| Material | $E_g$ (eV) |
|---|---|
| SrC6 | 0 |
| Bi3Sr | 0 |
| Rh2Sr | 0 |
| Sr | 0 |